Ba3Ge2O4Te3 is known to have a band gap of 2.08 eV. The band gap in Ni3V2O8 amounts to approximately 2.29 eV. Ba2ScTaO6 possesses a band gap of 4.66 eV. Cd12Ge17B8O58 is known to have a band gap of 4.27 eV.